What is the band gap of IrMn3? It has none, as it is a metal. The band gap of Mn5Ge3 is 0 eV, as it is metallic.